Sr2GaO3CuSe is known to have a band gap of 1.86 eV. E_g(Bi4Ge3O12) = 4.1 eV. La(OH)SO4 has a wider band gap (5.18 eV) than La5Ti2CuS5O7 (1.9 eV).